Measured properties

As measured, Al0.005Pb0.995Te (Fm-3m, Hall, 300 K) is found to have an electron mobility of 750 cm²/(V s).

FeCuS2 (I-42d, polycrystal, 98% dense, 1.8e+19 carriers per cm³, Hall, 295 K) was studied experimentally, and its electron mobility equals 10 cm²/(V s).